NdVO₄ (zircon) is characterized by a forbidden gap of approximately 3.72 eV. It takes 2.67 eV to lift an electron across the forbidden gap of Ca₂V₂O₇. The forbidden gap in CeV₂BiO₈ amounts to 1.69 eV. VAs is a metallic conductor, and has no forbidden gap.